Laboratory data

- ScN (Fm-3m, film): Position of the lower of two disorder-activated optical Raman peaks (local modes at the Ti and Sc sites, not zone-centre phonons) of rocksalt Sc0.12Ti0.88N (88% of Sc replaced by Ti); it rises with Ti content, from about 480 cm-1 at 19% Ti: value (experimental) 560 cm-1
- CdAs2 (I4122, 295 K): Smallest shift of an infrared-active phonon frequency (E perpendicular to c, room temperature) when 6% of the Cd in CdAs2 is replaced by Zn (CdAs2 to Cd0.94Zn0.06As2); size only, as the source gives neither the sign nor which mode it is: value (experimental) 0.075 cm-1